Band gap
- BaOs₄Sb₁₂: 0 eV
- Ba₃FeS₄Cl: 1.65 eV